Laboratory data

| compound | unit cell, experimental |
|---|---|
| Ni6Ge2.06P0.94 (P-62m) | a = 6.176 Å, c = 3.204 Å |
| RbH4CN3 (Pnma, 10 K) | a = 6.937 Å, b = 7.001 Å, c = 7.509 Å, 10.13 Å³ per atom |
| LiGdS2 (Fm-3m, 293 K) | a = 5.53 Å |
| MoSe2 (P63/mmc, powder, 2H hexagonal, 300 K) | a = 3.288 Å, c = 12.925 Å |
| Ti3Al0.667Si0.333C2 (P63/mmc, 312 MAX phase, hexagonal, 300 K) | a = 3.074 Å, c = 18.15 Å |
| CuFe2Ge2 (Pmma, powder, 295 K) | a = 4.977 Å, b = 3.966 Å, c = 6.791 Å |
| Ga3Ni2 (P-3m1) | a = 4.05 Å, c = 4.89 Å, 13.89 Å³ per atom |
| Er2Pt (Pnma) | a = 7.037 Å, b = 4.705 Å, c = 8.668 Å, 23.92 Å³ per atom |
| AgGaSe2 (I-42d) | a = 5.97 Å, c = 10.88 Å |
| NaO3 (Imm2, powder) | a = 3.507 Å |
| Sr2Zn2MnAs2O2 (I4/mmm, powder) | a = 4.128 Å, c = 18.694 Å |
| C (Fd-3m) | a = 3.567 Å, 5.67 Å³ per atom |
| Si2N2O (Cmc21) | a = 8.871 Å, b = 5.491 Å, c = 4.85 Å, 11.81 Å³ per atom |
| AgH6C4N3 (I-42d, 291 K) | a = 15.203 Å, c = 5.019 Å, 10.36 Å³ per atom |
| EuRu2Zn10 (P42/nnm) | a = 9.028 Å, c = 5.159 Å |
| C4H2N (P21/c, 296 K) | 10.64 Å³ per atom |